| Compound | E_g (eV) |
|---|---|
| Dy2Mo2O7 | 0.17 |
| Mo4Ru2Se8 | 1.3 |